Na6Si3S8O has a wider band gap (3.57 eV) than Na8Eu2(Ge2S6)2 (2.15 eV). NaK3Sn3Se8's band gap is 2.2 eV. NaSnAsS4's band gap is around 2.17 eV. What is the band gap of NaI? It is 5.9 eV. C8H22N2O20 is a wide-gap material whose band gap is approximately 4.01 eV. Eg(Zn0.76Ga0.24N0.24O0.76) = 2.83 eV. MgSiN2 has a band gap of 5.6 eV. Ba3NaN is metallic, so its band gap is 0 eV. BN (hexagonal) possesses a band gap of 5.96 eV.